The band gap is 12.2 eV for MgF2, 4.01 eV for K2SbF2Cl3, 9.8 eV for LiBaF3, 8.18 eV for RbBe2BO3F2, 2.53 eV for SmSF and 8.23 eV for CsBe2BO3F2.